Cu1.93Zn0.98Si1.03Se4
Band gap: 2.22 eV

BiCuSeO
Band gap: 0.8 eV

LaOCuSe
Band gap: 2.8 eV

Cu0.88Ag0.1InTe2
Band gap: 0.96 eV

CuLa₃GeSe₇
Band gap: 2.0 eV

Rb₄CuSb₂Cl₁₂
Band gap: 0.9 eV